Ge(SeO₃)₂ has a band gap of 5.27 eV. For In₄Se₃, the band gap is 0.65 eV. EuSe has a band gap of around 1.8 eV. What is the band gap of Ba2As1.25Bi0.75Se5? It is 1.37 eV. Zn0.9Mn0.1Ga2Se4 is characterized by a band gap of 2.34 eV. Take the band gap of ZnCdSe₂ to be approximately 2.1 eV.